For Bi₄MoWO₁₂, the band gap is around 2.59 eV.

The band gap of Bi₄BrI₃O₄ is 1.78 eV.

Consider KPbBiSe₃, which has a band gap of 0.58 eV.

With a band gap of around 1.69 eV, CeV₂BiO₈ is a semiconductor.